Na2H3C3N3O4
Bandgap: 5.06 eV

Na2In2GeSe6
Bandgap: 2.47 eV

NaAsSe2
Bandgap: 1.87 eV

Na4SnS4
Bandgap: 3.25 eV